GaAs0.4P0.6 is a semiconductor. Its band gap is approximately 2.1 eV. The band gap of Ga0.90In0.10Se is 1.92 eV. Consider GaSe, which has a band gap of 2.05 eV. Ba2YGaTe5 exhibits a band gap of 1.08 eV. The accepted value for the band gap of ZnGaTe2 is 1.2 eV. CsGaSe3 is a semiconductor with a band gap of 2.17 eV.